Cs3Bi2Br4.44I4.56
Band gap: 2.13 eV

ZnI₂
Band gap: 4.75 eV

TeI (α)
Band gap: 1.32 eV

InI₃ (P21/c)
Band gap: 2.71 eV

AgIO₄
Band gap: 1.69 eV

Cs₂TiI₂Br₄
Band gap: 1.38 eV